cuprous iodide
Gap: 3.0 eV

Cs₂TiBr₂I₄
Gap: 1.04 eV

iodine (I)
Gap: 1.3 eV

BaNbO(IO₃)₅
Gap: 3.64 eV